Values from experiment

- Fe2NiO4 (Fd-3m): elastic constant C11 (experimental) 273.1 GPa
- CeNiSn (Pnma, 100 K): elastic constant C11 (experimental) 129 GPa
- BaClF (P4/nmm): elastic constant C11 (experimental) 71.9 GPa
- TiCo (Pm-3m): elastic constant C11 (experimental) 203 GPa
- Mn2SiO4 (Pnma): elastic constant C11 (experimental) 165.6 GPa
- ZrO2 (P21/c): elastic constant C11 (experimental) 361 GPa
- NaF (Fm-3m, 300 K): elastic constant C11 (experimental) 97.1 GPa
- Tb (P63/mmc, 295 K): elastic constant C11 (experimental) 68.55 GPa